Zn0.88Mn0.12Te has an energy gap of about 2.32 eV. For Cr₂Ge₂Te₆, E_g = 0.6 eV. Take the energy gap of gallium sesquitelluride to be about 1.1 eV. E_g(Cs₂Cd₃Te₄) = 2.45 eV. Zinc telluride (ZnTe)'s energy gap is about 2.26 eV. The energy gap in Cd0.2945Hg0.7055Te amounts to 0.22 eV. Bi2Te1.6S1.4 (E_g = 0.2 eV) is a narrow-gap material. Bi(SbTe₂)₃ is known to have an energy gap of around 0.17 eV. Copper ditelluride (CuTe₂) is a metal (E_g = 0 eV). SiSbTe₃ possesses an energy gap of around 0.6 eV.